nickel disulphide (NiS2)
Band gap: 0.27 eV

HgBi2S4
Band gap: 1.41 eV

iridium disulphide
Band gap: 0.9 eV

KBi3S5
Band gap: 1.26 eV

Ag2S (monoclinic)
Band gap: 1.0 eV

SbI3(S8)3
Band gap: 2.52 eV